Experimental results

| composition | unit cell, measured |
|---|---|
| EuB4O7 (Pmn21, powder) | a = 10.731 Å |
| MoS2 (R3m, 3-layer polytype, powder) | c = 18.33 Å |
| BaTiO3 (Pm-3m) | a = 4.006 Å, 12.86 Å³ per atom |
| C8H7FO3 (C2, 122 K) | 9.86 Å³ per atom |